Consider TlBiP2S6, which has a band gap of 1.81 eV. Holmium bismuthide is a metal, with no band gap. BaFMgBi has a band gap of 0.9 eV. What is the band gap of Ba5In4Bi5? It has none, as it is a metal. The band gap of Ge3Bi2Te6 is about 0.24 eV. What is the band gap of Bi3In5? It has none, as it is a metal. The band gap of Cs1.96K0.04AgBiBr6 is 1.75 eV. Bi12TiO20 has a wider band gap (3.1 eV) than KBiS2 (alloy) (1.23 eV). The band gap in bismuth thiobromide (BiSBr) amounts to around 1.88 eV.